The gap of Na₂GeSe₃ is 2.6 eV. GeO₂ (rutile) has a 4.68 eV gap. What is the gap of V₃Ge? It has none, as it is a metal. The gap of IrGe is 0 eV, as it is metallic. Li0.95Zn0.05Ge1.95Ga0.05N3 has a gap of about 3.81 eV. The gap of GeTa₃ is 0 eV, as it is metallic. The gap is 0.8 eV in germanium monoarsenide (GeAs), against 0.7 eV in Si0.046Ge0.945Sn0.009. The gap of La₂NiGe₃ is 0 eV, as it is metallic. Ge0.969Ga0.026Mo0.005O2 is characterized by a gap of approximately 4.6 eV.